Some typical values of the bandgap are 3.09 eV for Ba2V2O7, 3.17 eV for Sr2NiWO6, 2.1 eV for Cu2WS4 and 0 eV for W2Zr.